| Material | Eg (eV) |
|---|---|
| Ce2SiS5 | 2.34 |
| AgAsS2 | 2.08 |
| Ni0.3333TiS2 | 0 |
| PbS0.5Se0.5 | 0.33 |
| CuIn5S8 | 1.3 |
| SnSe0.87S0.1I0.03 | 0.93 |